Eg(Ba3In2O5Cu2S1.5Se0.5) = 1.65 eV. Consider CuTeI, which has a forbidden gap of around 1.4 eV. The valence and conduction bands of LaGdCuO₄ are separated by approximately 1.8 eV. The accepted value for the forbidden gap of Cu0.68Ga0.64Ge0.35S2 is about 2.3 eV.